CaFeOS (Eg = 1.43 eV) is a semiconductor. It takes 1.2 eV to lift an electron across the band gap of InCuSeS.